Consider C28H20F4N6, which has a gap of 0.81 eV. Ag4Ge has no gap: it is a metal. LaCoGe3 is metallic, so its gap is 0 eV. The accepted value for the gap of CuLa3GeSe7 is around 2.0 eV. KYGeS4 has a gap of 3.15 eV. Cu7GeSe5I is known to have a gap of 1.37 eV.